The band gap in GdAlO3 amounts to 7.08 eV.

What is the band gap of UAl2? It has none, as it is a metal.

MnAl3 is metallic, so its band gap is 0 eV.

CuAl0.5Ga0.5O2 is a semiconductor with a band gap of approximately 2.84 eV.

Lu3Al5O12 is an insulator with a band gap of approximately 7.0 eV.

Cu3Al2 is metallic, so its band gap is 0 eV.

For Fe3Al, the band gap is zero.

Consider CuAlTe2, which has a band gap of around 2.06 eV.

MgAl has no band gap: it is a metal.

Another example is CuGa0.3Al0.7O2, with a band gap of approximately 2.1 eV.